## Zr (P63/mmc, alpha (hcp))
Lab-measured results
bulk modulus: 93.55 GPa

## Ir0.42Rh0.58 (Fm-3m, fcc solid solution, 300 K)
Lab-measured results
bulk modulus: 317 GPa

## ZrSiO4 (I41/amd, zircon, 293 K)
Lab-measured results
bulk modulus: 233.3 GPa